Table 8. Bandgap of some solids
Material	$E_g$ (eV)
FeAs2	0.2
KFeS2	0.35
Fe2SiSe4	0.66
FeAsS	0.78
Bi6Fe2Ti3O18	2.5
NdFeO3	2.06